Values from experiment

## CaAu4.08Zn1.92 (I4/mmm)
Experimental results
unit cell: a = 6.928 Å, c = 5.276 Å

## Ta5Si3 (P63/mcm)
Experimental results
unit cell: a = 7.469 Å

## CaCuGe2O6 (P21/c, 100 K)
Experimental results
unit cell: 11.70 Å³ per atom

## Ag2Se (P21/c, nanostructure)
Experimental results
unit cell: a = 4.296 Å, b = 6.998 Å

## Li2Ni3P4O14 (P21/c, 298 K)
Experimental results
unit cell: 10.59 Å³ per atom

## Cs2VAgS4 (Fddd)
Experimental results
unit cell: a = 5.846 Å, b = 13.943 Å, c = 24.241 Å, 30.87 Å³ per atom

## NiFe2O4 (Fd-3m, nanostructure, 300 K)
Experimental results
unit cell: a = 8.313 Å

## RbEuO2 (R-3m)
Experimental results
unit cell: a = 3.572 Å, c = 19.53 Å, 17.98 Å³ per atom